Experimental results

## La2CuBiS5 (Pnma)
Experimental results
unit cell: a = 11.92 Å, b = 4 Å, c = 17.05 Å

## Ti0.9875Cr0.0125O2 (P42/mnm)
Experimental results
unit cell: c = 2.95 Å

## CuFe0.667Cr0.333O2 (R-3m, 3-layer polytype)
Experimental results
unit cell: a = 3.02 Å

## C17H13 (P-1, 293 K)
Experimental results
unit cell: 10.5 Å³ per atom

## Zn2Co3H29N7Cl7O7 (P-1, 173 K)
Experimental results
unit cell: 10.7 Å³ per atom

## C5H5O2 (P-1, 296 K)
Experimental results
unit cell: 9.8 Å³ per atom

## BaMnVF7 (C2/c, powder)
Experimental results
unit cell: a = 13.76 Å, b = 5.36 Å, c = 14.78 Å

## K2BiAu (Cmcm)
Experimental results
unit cell: b = 7.92 Å

## CaAl2Si3H6O13 (Cc, 293 K)
Experimental results
unit cell: 11.5 Å³ per atom

## CsLaS2O8 (P21/c)
Experimental results
unit cell: 15.5 Å³ per atom

## ScN (Fm-3m, film)
Experimental results
unit cell: a = 4.51 Å

## Bi2Te1.857S1.142 (R-3m)
Experimental results
unit cell: c = 29.65 Å

## Sr2CoGe2O7 (P-421m)
Experimental results
unit cell: a = 8.17 Å, c = 5.33 Å, 14.8 Å³ per atom

## NH9NiC2O4Cl2 (P21, 293 K)
Experimental results
unit cell: 9.8 Å³ per atom

## YAg (Pm-3m)
Experimental results
unit cell: a = 3.62 Å, 23.7 Å³ per atom

## C5H3ClNO2 (P-1, 275 K)
Experimental results
unit cell: 12.3 Å³ per atom

## TmSb (Fm-3m)
Experimental results
unit cell: a = 6.19 Å, 29.6 Å³ per atom

## OsOF5 (Pna21, 133 K)
Experimental results
unit cell: a = 9.23 Å, b = 4.93 Å, c = 8.48 Å, 13.8 Å³ per atom

## VCrO4 (Cmcm)
Experimental results
unit cell: a = 5.57 Å, b = 8.21 Å, c = 5.98 Å, 11.4 Å³ per atom

## C2H5O4N6 (C2/c, 296 K)
Experimental results
unit cell: 10.3 Å³ per atom

## PdI2O6 (Pbca, 293 K)
Experimental results
unit cell: a = 5.84 Å, b = 6.04 Å, c = 15.07 Å, 14.8 Å³ per atom

## RbPr2CuSe4 (Cmcm, 293 K)
Experimental results
unit cell: a = 4.24 Å

## Nd0.85Fe4Sb12.00 (Im-3)
Experimental results
unit cell: a = 9.14 Å

## RbCuZrS3 (Cmcm, 293 K)
Experimental results
unit cell: a = 3.76 Å